Table 3. Bandgap of some solids
Material	$E_g$ (eV)
CeIr2B2	0
B6Si	0.5
YB4	0
YRh3B	0